K4Hf3Se14
Bandgap: 2.02 eV

Lu2EuSe4
Bandgap: 1.7 eV

RbTb2CuSe4
Bandgap: 1.62 eV

CuGaSe2
Bandgap: 1.68 eV